The bandgap is 4.95 eV for NaH3(SeO3)2, 3.64 eV for BaNbO(IO3)5, 3.5 eV for Ni(HO)2 and 1.2 eV for Sm2CuO4.